[lab-measured] TiC (Fm-3m, powder, 298 to 1273 K): linear thermal expansion coefficient = 7.98 10⁻⁶/K
[lab-measured] Pb3O4 (P42/mbc, along c, 298 to 763 K): linear thermal expansion coefficient = 19.3 10⁻⁶/K
[lab-measured] Na0.99CrO2 (R-3m, in the basal plane, 300 K): linear thermal expansion coefficient = 7.3 10⁻⁶/K
[lab-measured] Ca4.9Nd0.1P3O12F (P63/m, along c, 298 K): linear thermal expansion coefficient = 10 10⁻⁶/K
[lab-measured] Zn3V2O8 (Cmce, along c, 299 to 873 K): linear thermal expansion coefficient = 13.2 10⁻⁶/K
[lab-measured] KLu(WO4)2 (C2/c, powder, along a, 298 to 773 K): linear thermal expansion coefficient = 10.6 10⁻⁶/K
[lab-measured] Pb3O4 (P42/mbc, in the basal plane, 298 to 763 K): linear thermal expansion coefficient = 14.6 10⁻⁶/K
[lab-measured] Si3N4 (Fd-3m, powder, cubic spinel (c-Si3N4), 300 K): linear thermal expansion coefficient = 3.16 10⁻⁶/K
[lab-measured] Mo0.565V0.435 (Im-3m, 310 to 1273 K): linear thermal expansion coefficient = 8.09 10⁻⁶/K
[lab-measured] Ti (P6/mmm, polycrystal, in the basal plane, 300 K): linear thermal expansion coefficient = 8.44 10⁻⁶/K
[lab-measured] SiC (F-43m, 300 K): linear thermal expansion coefficient = 2.77 10⁻⁶/K
[lab-measured] Bi2TeO6 (Cmce, powder, 295 to 873 K): linear thermal expansion coefficient = 7.33 10⁻⁶/K
[lab-measured] Ca3(PO4)2 (R-3m, 298 to 923 K): linear thermal expansion coefficient = 12.2 10⁻⁶/K
[lab-measured] Ba3MgTa2O9 (P-3m1, polycrystal, 300 K): linear thermal expansion coefficient = 9 10⁻⁶/K
[lab-measured] Mo0.286V0.714 (Im-3m, 293 to 1073 K): linear thermal expansion coefficient = 9.03 10⁻⁶/K
[lab-measured] NaCl (Fm-3m, 295 K): linear thermal expansion coefficient = 40.4 10⁻⁶/K